Reported measurements

Experiments find that TlTeF5 (Pnma) has a unit cell of a = 16.823 Å, b = 6.222 Å, c = 4.795 Å, 17.93 Å³ per atom.

Experiment gives ErRhPb (P-62m) a unit cell of c = 3.694 Å.